The energy gap is 3.49 eV for KB3P2S10, 1.65 eV for KTbSe4, 2.04 eV for K2TiCu2S4, 4.1 eV for K2BaP2S6, 4.88 eV for KH3(SeO3)2, 0 eV for KHg2, 9.6 eV for K2SiF6, 2.35 eV for (K3I)SmB12(GaS4)3, 1.1 eV for K3Sb (α) and 3.35 eV for Cs2KBiCl6.